Band gap
- Cd₂P₂Se₆: 2.28 eV
- Y4O4Se2.83: 1.28 eV
- Sr₂SnSe₃F₂: 2.24 eV
- Sb₂Se₃: 1.2 eV